| Compound | Forbidden gap (eV) |
|---|---|
| thorium nitride chloride | 3.79 |
| Ca₃PbN | 0 |
| magnesium nitride | 2.8 |
| Ca₅As₂(NH)₂ | 2.01 |
| gallium nitride (GaN) | 3.4 |
| molybdenum mononitride (MoN) | 0 |
| Ca₂InN | 0 |
| Ca₂BN₂Cl | 3.99 |
| dibarium nitride | 0 |
| yttrium nitride | 1.5 |